The band gap is 2.75 eV for Bi₂Ga₄O₉, 0.1 eV for U₃Bi₄Ni₃, 0.22 eV for Bi₂Te₂S and 2.85 eV for Bi₂O₃ (α).